IrMn3 is a metal (E_g = 0 eV). Cu2MnSnSe4 exhibits a band gap of 0.88 eV. For TbMn2O5, the band gap is around 1.4 eV. Consider MnO2 (β), which has a band gap of about 0.26 eV.